When BaO (Fm-3m) is measured, the elastic constant C11 is 126 GPa.
When KP(HO2)2 (I-42d, 295 K) is measured, the elastic constant C11 is 73 GPa.
When NiAl (Pm-3m) is measured, the elastic constant C11 is 199 GPa.
When La2CuO4 (Cmce, orthorhombic) is measured, the elastic constant C11 is 175 GPa.
Researchers measured N2 (P63/mmc, 47.5 K) and found that its elastic constant C11 is 2.3 GPa.
Researchers measured ZnS (F-43m, 300 K) and found that its elastic constant C11 is 105 GPa.
Researchers measured EuTi0.9Nb0.1O3 (Pm-3m, cubic perovskite, 370 K) and found that its elastic constant C11 is 306 GPa.
When Nb0.69Mo0.31 (Im-3m, 298 K) is measured, the elastic constant C11 is 296 GPa.
Researchers measured KBr (Fm-3m, 3 K) and found that its elastic constant C11 is 41 GPa.
When Al2Si(O2F)2 (Pnma) is measured, the elastic constant C11 is 345 GPa.
Researchers measured Mn0.92Al0.92Ni2.16 (Pm-3m) and found that its elastic constant C11 is 164 GPa.
When GaN (P63mc, 300 K) is measured, the elastic constant C11 is 390 GPa.
Researchers measured Fe0.562Ni0.438 (Fm-3m) and found that its elastic constant C11 is 196 GPa.